| Crystal | Bandgap (eV) |
|---|---|
| CeRhIn5 | 0 |
| BaRh2P2 | 0 |